ThAsSe has no band gap: it is a metal. ThNi5 has no band gap: it is a metal. ThTl3 is a metal (E_g = 0 eV). ThPt2B2C is a metal, with no band gap. The band gap of ThGa2 is 0 eV, as it is metallic. Ir2Si2Th is a metal, with no band gap. ThC is a metal (E_g = 0 eV). PbIn6Te10 is known to have a band gap of about 1.08 eV. PbTe0.65Se0.35 (E_g = 0.3 eV) is a narrow-gap material. E_g(BaTeH2(OF2)2) = 5.9 eV.